Take the band gap of SnS1.76Se0.24 to be 1.95 eV.

For mercury thioindate (HgIn₂S₄), $E_g$ = 2.0 eV.